The accepted value for the band gap of Sr2CeIrO6 is 0.3 eV.

What is the band gap of Ir2Si2Th? It has none, as it is a metal.

IrP2's band gap is around 1.1 eV.

What is the band gap of Ce2IrIn8? It has none, as it is a metal.